Sr3.00N0.97O0.050Bi1.060
Energy gap: 0.89 eV

Sr2NiWO6
Energy gap: 3.17 eV

Sr2ScO3CuSe
Energy gap: 2.95 eV

KSrPS4
Energy gap: 3.92 eV

Sr2F2Bi0.667S2
Energy gap: 1.85 eV

Ca2.5Sr0.5Ti2O7
Energy gap: 3.9 eV

SrSiN2
Energy gap: 4.2 eV

SrPbO3
Energy gap: 1.76 eV

SrCl2
Energy gap: 7.5 eV

Sr3GeOSe4
Energy gap: 3.52 eV